Bandgap
- NaInO2: 3.9 eV
- NaSnP: 0.95 eV
- Na2Ga2SnS6: 2.29 eV
- NaTaO3: 4.0 eV